The band gap in Ce₄Se₃O₄ amounts to 1.69 eV.

How wide is the band gap in LaOBr? It's 5.35 eV.